ThNi2B2C is a metal (Eg = 0 eV). What is the gap of LaRh3B? It has none, as it is a metal.